lutetium gallium garnet
Bandgap: 5.53 eV

NdOs4As12
Bandgap: 0 eV

RbOs2O6
Bandgap: 0 eV

osmium(IV) sulfide (OsS2)
Bandgap: 2.0 eV